Some typical values of the band gap are 3.4 eV for Cs2SnCl2.35Br3.65, 2.16 eV for cesium hexachloroplatinate(IV) (Cs2PtCl6), 3.5 eV for CsMg0.25W1.75O6, 2.36 eV for CsPbBr2.7Cl0.3, 3.28 eV for cesium nonachlorodibismuthate and 2.83 eV for Cs3Sb0.96Bi1.04Cl9.